Reported measurements

formula, source, Young's modulus [GPa]
TiC (Fm-3m), experimental, 473
ZrCoSb (F-43m), experimental, 207
Zr0.46Nb0.54C (Fm-3m), experimental, 445
CrCoNi (Fm-3m), experimental, 234
Ti0.9Ag0.1 (P63/mmc), experimental, 123
"Tm4Hf3O12 (Fm-3m, 295 K)", experimental, 214
Ta0.89Ti0.11C (Fm-3m), experimental, 525
SiC (F-43m), experimental, 448
"Ti0.9Hf0.1N (Fm-3m, film)", experimental, 397
"Ti0.456Mo0.536C0.008 (Im-3m, 295 K)", experimental, 160
Y3Al5O12 (Ia-3d), experimental, 282
Fe4.94Ni7.06 (Fm-3m), experimental, 186